Experiment gives PH16PdC5N2ClO4 (P-1, 100 K) a unit cell of 9.53 Å³ per atom.

Experiments find that BaCd2Ge2 (I4/mmm, 298 K) has a unit cell of a = 4.678 Å, c = 11.44 Å, 25.03 Å³ per atom.

Experiment gives Sc2FeS4 (Fd-3m) a unit cell of a = 10.525 Å, 20.82 Å³ per atom.

Experiment gives Na2Sb4O7 (C2/c) a unit cell of 17.61 Å³ per atom.

Experiment gives Gd3AlN0.905O0.10 (Pm-3m) a unit cell of a = 4.822 Å.

Experiments find that RbNi2Se2 (I4/mmm, 150 K) has a unit cell of a = 3.927 Å, c = 13.865 Å.

Experiments find that Mn2Nb2Zn2O9 (P3c1) has a unit cell of a = 5.262 Å, c = 14.342 Å, 11.46 Å³ per atom.

Experiments find that Ag0.8Ge0.2 (P63/mmc) has a unit cell of a = 2.893 Å, c = 4.723 Å.

Experiment gives WO3 (P21/c, powder) a unit cell of b = 7.537 Å.

Experiment gives Zr6CCl14 (Cmce) a unit cell of a = 14.091 Å, b = 12.595 Å, c = 11.506 Å, 24.31 Å³ per atom.

Experiment gives CuGaTe2 (I-42d, film) a unit cell of a = 5.978 Å, c = 12.054 Å.

Experiment gives BaTm2Se4 (Pnma, 110 K) a unit cell of a = 12.605 Å, b = 4.131 Å, c = 14.919 Å, 27.75 Å³ per atom.

Experiment gives Mn2.8Pt0.2In (P-43m, cubic gamma-brass structure, 300 K) a unit cell of a = 9.449 Å.

Experiment gives PbZr0.53Ti0.47O3 (P4mm, powder, tetragonal perovskite) a unit cell of a = 4.057 Å, c = 4.109 Å.

Experiments find that C19H26NS (P-1, 100 K) has a unit cell of 8.95 Å³ per atom.

Experiment gives BiOF (P4/nmm) a unit cell of a = 3.756 Å, c = 6.234 Å, 14.66 Å³ per atom.